composition	Néel temperature (measured) [K]
MnCuAs (Pnma, of the Mn moments, by resistivity and neutron diffraction, on a single crystal of Cu₀.₉₅MnAs, for Mn)	360